| Compound | Band gap (eV) |
|---|---|
| BaIn₂Se₄ | 2.62 |
| RhSe₃ | 0.7 |